| Material | Eg (eV) |
|---|---|
| Ga2Se0.6Te2.4 | 1.2 |
| Zn3Pb3TeV2O14 | 3.68 |
| Cu2Ga4Te7 | 1.04 |
| Te2Pd | 0 |
| Cu2Te | 1.04 |
| Pr2TeO2 | 2.6 |